Table 6. Band gap of some solids
Material	$E_g$ (eV)
scandium oxide (Sc2O3)	6.0
Ag2Ta4O11	3.9
gallium(III) iodate	3.94
EuCu3Fe4O12	0.12
Nb3O7F	3.39
zinc monoxide (ZnO)	3.35
silver tungsten oxide (Ag2WO4)	3.21
vanadium(IV) oxide	0.65
Rh2O3 (I)	1.4
lanthana	6.0